gadolinium titanate (Gd2Ti2O7)
Gap: 3.5 eV

barium titanium selenide (BaTiSe3)
Gap: 0.2 eV

Sr0.95Ti0.95Cu0.05O3
Gap: 3.27 eV

La4Ti3O12
Gap: 3.9 eV

cadmium titanium oxide
Gap: 2.8 eV

Zr0.2Ti0.8S3
Gap: 1.19 eV